| Crystal | Energy gap (eV) |
|---|---|
| KAgCdS2 | 1.92 |
| K(NiS)2 | 0 |